Cs2NaY0.997Ce0.003Br6
Band gap: 6.16 eV

CsCu5Se3
Band gap: 1.4 eV

CsHf0.5W1.5O6
Band gap: 3.5 eV

Cs2BiAgCl6
Band gap: 2.77 eV

Cs2Hg3S4
Band gap: 2.81 eV

caesium antimony iodide (Cs3Sb2I9)
Band gap: 2.04 eV

cesium tribromocuprate(II)
Band gap: 1.8 eV

CsInSnS4
Band gap: 2.92 eV

Cs2SnCl2.35Br3.65
Band gap: 3.4 eV

CsNdTa2O7
Band gap: 4.4 eV